Task: give the experimental result for Ca3Ru2O7 (Cmc21, 295 K).
Answer: unit cell c = 5.53 Å

Q: What unit cell has been measured for MnBi4S7 (C2/m, 293 K)?
A: 24.44 Å³ per atom.

Q: What unit cell has been measured for C18H12CoN2S2 (P21/c, 245 K)?
A: 10.17 Å³ per atom.

Task: give the experimental result for BaSm2S4 (Pnma).
Answer: unit cell a = 12.262 Å, b = 4.121 Å, c = 14.713 Å, 26.55 Å³ per atom

Q: What unit cell has been measured for Yb2Be2SiO7 (P-421m, powder, 295 K)?
A: a = 7.223 Å.

Q: What unit cell has been measured for Tm2CuTe2S2O14 (P-1, 298 K)?
A: 13.17 Å³ per atom.

Q: What unit cell has been measured for Al0.934Fe0.156Cu0.91 (Pm-3m)?
A: a = 2.939 Å.

Task: give the experimental result for Ba2CoAg2(SeO)2 (I4/mmm, powder, 298 K).
Answer: unit cell a = 4.215 Å

Task: give the experimental result for CeZnPt (Pnma).
Answer: unit cell a = 7.069 Å, b = 4.351 Å, c = 8.097 Å

Task: give the experimental result for Pr3RuO7 (Cmcm).
Answer: unit cell a = 10.974 Å, b = 7.391 Å, c = 7.524 Å, 13.87 Å³ per atom

Q: What unit cell has been measured for H3C2O (P-1)?
A: 9.38 Å³ per atom.

Q: What unit cell has been measured for CsMnSb (P4/nmm, powder, 10 K)?
A: a = 4.762 Å.

Q: What unit cell has been measured for CaYAlO4 (I4/mmm)?
A: a = 3.645 Å.

Q: What unit cell has been measured for Pr3AlO (Pm-3m, powder)?
A: a = 4.92 Å.

Q: What unit cell has been measured for C2H4ON8 (P-1, 298 K)?
A: 9.30 Å³ per atom.

Q: What unit cell has been measured for C5H3 (P21/c, 100 K)?
A: 9.30 Å³ per atom.

Task: give the experimental result for Sc6IrTe2 (P-62m, polycrystal, 295 K).
Answer: unit cell a = 7.691 Å

Q: What unit cell has been measured for LaAgZnAs2 (P-3m1)?
A: a = 4.319 Å, c = 6.989 Å.

Task: give the experimental result for SrB2S4 (P21/c).
Answer: unit cell 18.67 Å³ per atom

Q: What unit cell has been measured for K2SeO4 (Pnma)?
A: a = 7.66 Å, b = 6 Å, c = 10.47 Å, 17.19 Å³ per atom.

Task: give the experimental result for Er2Be2GeO7 (P-421m, powder, 295 K).
Answer: unit cell c = 4.776 Å

Q: What unit cell has been measured for CdIn4I6 (P4/mnc)?
A: a = 9.06 Å, c = 9.754 Å, 36.39 Å³ per atom.

Task: give the experimental result for ReTe8Cl6 (C2/c).
Answer: unit cell 31.23 Å³ per atom

Task: give the experimental result for TmTe3 (Cmcm, 300 K).
Answer: unit cell a = 4.272 Å, b = 25.19 Å, c = 4.28 Å, 28.79 Å³ per atom

Task: give the experimental result for Cr2H12C4N2O7 (P21/c, 293 K).
Answer: unit cell 9.20 Å³ per atom

Task: give the experimental result for La2Ga12Ni (P4/nbm, 298 K).
Answer: unit cell a = 6.073 Å, c = 15.547 Å, 19.11 Å³ per atom

Q: What unit cell has been measured for CdC6O4N2H4S3 (P212121, 293 K)?
A: a = 4.723 Å, b = 8.316 Å, c = 25.618 Å, 12.58 Å³ per atom.

Task: give the experimental result for NO2 (Im-3, 140 K).
Answer: unit cell a = 7.793 Å

Q: What unit cell has been measured for Ba0.35K0.65SbO3 (Pm-3m)?
A: a = 4.067 Å.

Task: give the experimental result for BH10CN3 (I41/amd, 296 K).
Answer: unit cell a = 6.743 Å, c = 24.195 Å, 9.17 Å³ per atom

Q: What unit cell has been measured for LaPtSb (P63mc)?
A: c = 8.26 Å.

Q: What unit cell has been measured for LaAg0.79Au0.21Sb2 (P4/nmm)?
A: a = 4.4 Å, c = 10.76 Å.